Reported measurements

TbScO3 (Pnma) | measured | unit cell b = 7.915 Å
Cr3(PO4)2 (P21/c) | measured | unit cell b = 9.492 Å
Pb2CBr2O3 (P4/mbm) | measured | unit cell a = 8.337 Å, c = 9.056 Å, 19.67 Å³ per atom
HfFeGe (P-62m, powder) | measured | unit cell a = 6.57 Å
C4H7O2N (P21, 295 K) | measured | unit cell 8.71 Å³ per atom
LiIn2Ru (Fm-3m) | measured | unit cell a = 6.439 Å, 16.69 Å³ per atom
SmTaO4 (C2/c, powder) | measured | unit cell b = 11.142 Å
Eu3RuO7 (Pna21, 150 K) | measured | unit cell a = 14.64 Å, b = 7.382 Å, c = 10.678 Å, 13.11 Å³ per atom
Cu5Si2S7 (Cc) | measured | unit cell 17.54 Å³ per atom
Th2BiN2 (I4/mmm) | measured | unit cell a = 4.075 Å, c = 13.62 Å, 22.62 Å³ per atom
Cr0.94Mo0.06Si2 (P6222, 94% dense) | measured | unit cell a = 4.439 Å, c = 6.374 Å
GdCr0.5Fe0.5O3 (Pnma, orthorhombic disordered perovskite, Pbnm setting, 300 K) | measured | unit cell a = 5.332 Å, b = 5.567 Å, c = 7.638 Å